Measured properties

In the laboratory, GaSe0.34Te0.66 (R3m, nanostructure, photoluminescence peak, 295 K) shows a band gap of 1.4 eV.

According to lab measurements, NiO0.96F0.04 (R-3m, film, optical transmission) has a band gap of 3.5 eV.

According to lab measurements, CuInSe2 (I-42d, absorption edge from reflectance and transmittance) has a band gap of 1.0 eV.

In the laboratory, MoSe2 (P63/mmc, few layer, 2 layers, localized electric force microscopy, 300 K) shows a band gap of 1.7 eV.

According to lab measurements, ZnTe (F-43m, nanostructure, zinc blende, monochromated valence EELS in STEM) has a band gap of 2.3 eV.

In the laboratory, K2ZnS2 (Ibam, powder, diffuse reflectance) shows a band gap of 3.9 eV.

In the laboratory, Bi2Te3 (R-3m, film, 1 layer, In situ ARPES) shows a band gap of 0.5 eV.

According to lab measurements, GaSe0.316Te0.684 (R3m, nanostructure, micro-photoluminescence peak, 295 K) has a band gap of 1.3 eV.

In the laboratory, InGaCu2(SeS)2 (I-42d, optical absorption, 295 K) shows a band gap of 1.6 eV.

In the laboratory, LiNb0.25Ta0.75O3 (R3c, diffuse reflectance) shows a band gap of 4.2 eV.

In the laboratory, ZnS (F-43m, film, optical absorption) shows a band gap of 3.6 eV.

In the laboratory, RuS2 (Pa-3, optical) shows a band gap of 1.3 eV.

In the laboratory, Zn(CuI2)2 (I-42m, film, optical absorption) shows a band gap of 3.1 eV.

According to lab measurements, CaTiO3 (Pnma, powder, UV-vis, 295 K) has a band gap of 3.5 eV.

According to lab measurements, Zn5In2S8 (P3m1, powder, diffuse reflectance) has a band gap of 2.9 eV.

According to lab measurements, LuFeO3 (P63cm, film, hexagonal, optical transmittance) has a band gap of 2.0 eV.

In the laboratory, Ga1.98Sn0.02O3 (Pna21, film, epsilon, UV-Vis optical absorption) shows a band gap of 4.9 eV.

According to lab measurements, ZnO (P63mc, film, wurtzite, optical transmittance, 300 K) has a band gap of 3.4 eV.

In the laboratory, PdSe2 (Pbca, few layer, 8 layers, puckered pentagonal layered, optical absorption, 300 K) shows a band gap of 0.8 eV.

In the laboratory, Ni0.94In0.06O (Fm-3m, film, UV-Vis-NIR absorption edge) shows a band gap of 3.5 eV.

According to lab measurements, RbTaN2 (Pbca, powder, diffuse reflectance) has a band gap of 2.5 eV.

In the laboratory, GaSe0.316Te0.684 (P-6m2, nanostructure, hexagonal layered, photoluminescence, 300 K) shows a band gap of 1.3 eV.

According to lab measurements, FeAsSe (P21/c, Arrhenius slope of resistivity) has a band gap of 0.6 eV.

According to lab measurements, Ga1.995Hf0.005O3 (C2/m, electron energy loss spectroscopy in STEM) has a band gap of 4.8 eV.

In the laboratory, ZnO (P63mc, film, spectroscopic ellipsometry) shows a band gap of 3.3 eV.

In the laboratory, Gd1.96Er0.04O3 (Ia-3, nanostructure, diffuse reflectance) shows a band gap of 5.1 eV.

In the laboratory, Zn0.83Cd0.17Se (F-43m, free-exciton photoluminescence at room temperature) shows a band gap of 2.4 eV.

According to lab measurements, Co0.6Zn0.4Fe2O4 (Fd-3m, diffuse reflectance) has a band gap of 1.3 eV.

According to lab measurements, HfS3 (P21/m) has a band gap of 1.9 eV.

In the laboratory, Cu1.99Zn1.03Sn0.99Se4 (I-4, film, photoluminescence excitation, 4.2 K) shows a band gap of 1.0 eV.

In the laboratory, PbO (P4/nmm, optical absorption, 300 K) shows a band gap of 1.9 eV.

According to lab measurements, NiO0.99F0.01 (R-3m, film, optical measurement) has a band gap of 3.7 eV.